Gap
- Ba2YGaTe5: 1.08 eV
- AuTeI: 0.9 eV
- AgBiTe2: 0.3 eV
- La2TeO6: 4.3 eV